Another example is Ba2As2Se5, with a band gap of 1.45 eV. Ba2Mg(BO2)6 is an insulator with a band gap of around 6.97 eV. The conduction band of Ba0.928Ca0.072Si2 lies approximately 1.17 eV above its valence band. BaFe2S3 is a narrow-gap material. Its band gap is 0.16 eV. With a band gap of around 2.49 eV, BaAu2S2 is a semiconductor. Ba2In2O5 possesses a band gap of around 2.94 eV. With a band gap of 2.31 eV, Ba8Sn4S15 is a semiconductor. The accepted value for the band gap of BaHf0.45Zr0.55S3 is 1.88 eV. For Cu2BaSnSe3S, the band gap is 1.55 eV. BaBiSe3 exhibits a band gap of 0.9 eV.